Sodium stannate (Na2SnO3) has a gap of 4.2 eV. Cs2Sn0.25Ti0.75Br6 has a gap of 1.81 eV. Another example is Si0.046Ge0.945Sn0.009, with a gap of around 0.7 eV. K3AgSn3Se8 (Eg = 1.8 eV) is a semiconductor. Li2SnS3 is a semiconductor with a gap of 2.38 eV. Tl2SnTe5 possesses a gap of about 0.25 eV. It takes 2.42 eV to lift an electron across the gap of CsSnBrCl2. The gap of Ce3Sn7 is 0 eV, as it is metallic. Strontium tin oxide (SrSnO3) has a 4.16 eV gap. What is the gap of Zr5Sn3? It has none, as it is a metal.